The accepted value for the energy gap of EuScCuS3 is 1.63 eV. With an energy gap of 1.7 eV, trieuropium tetrasulfide is a semiconductor. What is the energy gap of EuCo2Si2? It has none, as it is a metal. Take the energy gap of Na8Eu2(Ge2S6)2 to be around 2.15 eV.